Table 4. Bandgap of some solids
Material	Eg (eV)
Ca5In2Sb6	0.64
CuInS1.2Se0.8	1.16
BaSrInO3F	4.08
Ce2CoIn8	0